Laboratory data

| formula | value [1e-5 1/K], measured |
|---|---|
| Ca (Fm-3m, polycrystal, 950 K): Volume thermal expansion coefficient of bcc (beta) calcium, the phase that replaces fcc Ca above about 716 K, at 950 K and ambient pressure (the value for the bcc phase itself, not a difference from fcc; three times the linear coefficient) | 8.5 |